## Sr2F2Fe2OS2 (I4/mmm, at 12 to 20 K, by neutron diffraction, on a powder)
Lab-measured results
direction of the moments: in the basal plane, along each Fe atom's bonds to O

## CePd2As2 (I4/mmm, at 2 K, by magnetisation, on a single crystal)
Lab-measured results
direction of the moments: along c

## MnAu2 (I4/mmm)
Lab-measured results
direction of the moments: in the basal plane

## HoCrO4 (I41/amd)
Lab-measured results
direction of the moments: in the basal plane

## CeCuAl3 (I4mm, below 2.7 K, by neutron diffraction, on a single crystal)
Lab-measured results
direction of the moments: along [110]

## TbAs (Fm-3m, at a low temperature, by neutron diffraction)
Lab-measured results
direction of the moments: along [111]

## DyGa3 (R-3m, at 3.5 K, by neutron diffraction, on a powder)
Lab-measured results
direction of the moments: in the basal plane, perpendicular to b

## Fe3Si (Fm-3m)
Lab-measured results
direction of the moments: along [100]